The band gap of AgBi3S5 is around 0.6 eV. Na2Ga2SnS6 is characterized by a band gap of around 2.29 eV. The band gap of Hg3S2I2 is about 2.25 eV. EuCu2SiS4's band gap is 2.36 eV. PbSnS3's band gap is 1.05 eV. The accepted value for the band gap of CsGdZnS3 is 3.7 eV.